The band gap is 0.28 eV for As0.7P0.3, 0 eV for ZrRuP, 2.03 eV for GaP0.5As0.5, 1.73 eV for Sn2P2Se6, 1.3 eV for LiCdP and 0 eV for Pb2Rh.